The band gap is 3.94 eV in Ca3Ti2O7, against 3.54 eV in K2Ti4O9.